| Crystal | E_g (eV) |
|---|---|
| KHgAs | 0.14 |
| potassium hexabromotellurate (K2TeBr6) | 2.17 |